Mo6S8Tb has an energy gap of 0 eV. It is a metal.

How wide is the energy gap in Rb4GeP4S12? It's approximately 3.0 eV.

The energy gap of CsGdZnS3 is approximately 3.7 eV.

Ag3SI (β) is a semiconductor whose energy gap is approximately 1.11 eV.

Co0.3333TiS2 is a metallic conductor, and has no energy gap.

The conduction band of Hf3SeS5 lies about 1.73 eV above its valence band.